Values from experiment

Al2O3 (C2/m, powder): Slope da/dx of the lattice constant a of monoclinic (AlxGa1-x)2O3 with the Al cation fraction x, from a linear fit on the Ga-rich side; negative means a shrinks as Al replaces Ga, and so grows as Ga replaces Al by measurement -> value -0.42 A per unit Al fraction x